| Crystal | Band gap (eV) |
|---|---|
| Li2CO3 | 7.5 |
| K3Li2Nb5O15 | 3.2 |